The forbidden gap is 0.27 eV for PbSe, 3.49 eV for Pb₂Se₂O₇, 0.65 eV for PdSSe and 2.1 eV for ZnCdSe₂.